The gap is 0.88 eV for Cu2MnSnSe4 and 4.39 eV for Cd3Se3O10.